RbBr (Fm-3m): Pressure at which RbBr changes from rocksalt to the CsCl-type structure, the CsCl type being stable above it (1e9 dyn/cm2 is 1 kbar) | measured | value 4.51 1e9 dyn/cm2